In the laboratory, CoS2 (Pa-3, on a single crystal) shows a Curie temperature of 122 K.
In the laboratory, DyAl2 (Fd-3m, by magnetometry, on a polycrystal) shows a Curie temperature of 62.1 K.
In the laboratory, SmOs4Sb12 (Im-3, of the Sm moments, by ac magnetic susceptibility, on a single crystal, for Sm) shows a Curie temperature of 2.66 K.
In the laboratory, Eu2In (Pnma, by AC magnetic susceptibility, on a polycrystal) shows a Curie temperature of 55 K.
In the laboratory, BaFe12O19 (P63/mmc, on a single crystal) shows a Curie temperature of 740 K.
According to lab measurements, SmGa2Pd2 (I4/mmm, roughly, by magnetic measurements, on a single crystal) has a Curie temperature of 5 K.
In the laboratory, Gd2Ni7 (R-3m, in a sample that was 37% the hexagonal polytype, from the magnetisation at 0.1 T, on a polycrystal) shows a Curie temperature of 117 K.
According to lab measurements, AlCo2Tb2 (Immm, roughly, by neutron diffraction, on a polycrystal) has a Curie temperature of 111 K.
According to lab measurements, AlPtU (P-62m, on a single crystal) has a Curie temperature of 43.5 K.
According to lab measurements, Ca2NiOsO6 (P21/c) has a Curie temperature of 175 K.
According to lab measurements, B2CU (R-3m, roughly, by magnetic and thermal measurements, on a polycrystal) has a Curie temperature of 75 K.
According to lab measurements, FeV2O4 (I41/amd, roughly, by neutron scattering, on a single crystal) has a Curie temperature of 110 K.
In the laboratory, CeSbSc (I4/mmm, roughly, by neutron diffraction) shows a Curie temperature of 9 K.
According to lab measurements, YCo4B (P6/mmm, by magnetometry, on a polycrystal) has a Curie temperature of 380 K.
In the laboratory, CrO2 (P42/mnm, from Arrott plots of the magnetisation, on an epitaxial film) shows a Curie temperature of 386.5 K.
In the laboratory, UPS (P4/nmm, by magnetic susceptibility, on a single crystal) shows a Curie temperature of 118 K.
According to lab measurements, ErCrO4 (I41/amd) has a Curie temperature of 15 K.
In the laboratory, PrSi2 (I41/amd, by SQUID magnetometry, on a polycrystal) shows a Curie temperature of 11 K.
In the laboratory, Ni3Pr (R-3m, roughly) shows a Curie temperature of 20 K.
In the laboratory, GdNi2 (Fd-3m, of the Gd moments, for samples prepared at ambient pressure, for Gd) shows a Curie temperature of 85 K.
In the laboratory, NNp (Fm-3m, on a polycrystal) shows a Curie temperature of 87 K.
According to lab measurements, PrMnSi2 (Cmcm, of the Mn moments, by magnetic measurements, on a polycrystal, for Mn) has a Curie temperature of 434 K.
According to lab measurements, Gd6FeBi2 (P-62m, roughly) has a Curie temperature of 350 K.
According to lab measurements, GdFe3 (R-3m, by magnetometry, on a polycrystal) has a Curie temperature of 721 K.